| Crystal | Bandgap (eV) |
|---|---|
| CsHgNCl₂O₃ | 3.1 |
| HgEuGeSe₄ | 1.97 |
| Hg0.8Cd0.2Te | 0.17 |
| Hg₃Te₂Br₂ | 2.7 |
| Hg₄K | 0 |
| Rb₂Hg₆S₇ | 1.55 |